BiOIO3 is characterized by a band gap of approximately 3.2 eV.

Bi3Fe has no band gap: it is a metal.

BiO2 is a semiconductor. Its band gap is 2.0 eV.

AgBiSeO is characterized by a band gap of approximately 0.95 eV.

E_g(Bi2Mo2O9) = 3.1 eV.

EuCuBi has a band gap of 0 eV. It is a metal.